Sr₂CdGe₂OS₆ is a wide-gap material. Its energy gap is around 3.13 eV. PrSF has a wider energy gap (2.6 eV) than BaCoSO (1.3 eV). For K₂Hg₃Sn₂S₈, E_g = 2.4 eV. Cu₂ZnSiS₄'s energy gap is approximately 3.04 eV. CsCu₅S₃'s energy gap is 1.41 eV. With an energy gap of around 1.08 eV, SnS is a semiconductor. Eu₂ZnGe₂S₆O has an energy gap of approximately 2.35 eV. Another example is ZnS, with an energy gap of 3.67 eV. Take the energy gap of PdPS to be 1.4 eV.